[experimental] UAs (Fm-3m, 298.15 K): formation enthalpy = -234.3 kJ/mol
[experimental] CsClO4 (Pnma, at 298 K): formation enthalpy = -443 kJ/mol
[experimental] K2PtBr4 (P4/mmm, 298.15 K): formation enthalpy = -915.2 kJ/mol
[experimental] CuSe2 (Pnnm, powder, 298.15 K): formation enthalpy = -39.31 kJ/mol
[experimental] GaPd (P213, powder): formation enthalpy = -143.2 kJ/mol
[experimental] Co2FeGa (Fm-3m, give or take 0.027, at 298 K, by direct synthesis calorimetry): formation enthalpy = -103 kJ/mol
[experimental] MnCO3 (R-3c, 298.15 K): formation enthalpy = -892 kJ/mol
[experimental] SnSe2 (P-3m1, 298 K): formation enthalpy = -120 kJ/mol
[experimental] ScRu (Pm-3m, powder): formation enthalpy = -89 kJ/mol
[experimental] Sc5Ga3 (P63/mcm, powder, 298 K): formation enthalpy = -475.2 kJ/mol
[experimental] CdGa2O4 (Fd-3m, 298 K): formation enthalpy = -1356 kJ/mol
[experimental] Zr5Al4 (P63/mcm): formation enthalpy = -468 kJ/mol
[experimental] NiWO4 (P2/c, 298 K): formation enthalpy = -1130 kJ/mol
[experimental] Rb2TeCl6 (Fm-3m, powder, 298 K): formation enthalpy = -1231 kJ/mol
[experimental] ScRh3 (Pm-3m, powder): formation enthalpy = -206.8 kJ/mol
[experimental] FeBr2 (P-3m1, 298.15 K): formation enthalpy = -245.7 kJ/mol